LaCo2P2 has a forbidden gap of 0 eV. It is a metal.

Li2Co(WO4)2 has a forbidden gap of 2.96 eV.

For Sc3CoC4, the forbidden gap is zero.

The accepted value for the forbidden gap of CoSbS is 0.69 eV.

LaCo9Si4 is metallic, so its forbidden gap is 0 eV.

Co is a metal, with no forbidden gap.